TmVO4
Energy gap: 3.7 eV

CsPbCO3F
Energy gap: 4.15 eV

CaO
Energy gap: 7.0 eV

Eu2O3
Energy gap: 4.3 eV

ScV0.3P0.7O4
Energy gap: 3.94 eV

Al4SiO8
Energy gap: 7.7 eV